The bandgap of Ag5Zn8 is 0 eV, as it is metallic.

For Cu2.07Zn1.06Ge0.86Si0.10Se4, the bandgap is around 1.36 eV.

Take the bandgap of ZnF2 to be around 7.0 eV.

Another example is ZnSe, with a bandgap of 2.7 eV.

The bandgap of SrZnSiSe4 is 1.93 eV.

It takes around 2.63 eV to lift an electron across the bandgap of CsZnErSe3.

With a bandgap of approximately 1.9 eV, SmZnAsO is a semiconductor.

Zn4B6O13 is characterized by a bandgap of about 5.8 eV.

Cd0.9482Zn0.0518Te's bandgap is approximately 1.54 eV.

Another example is CsZnGdTe3, with a bandgap of 2.12 eV.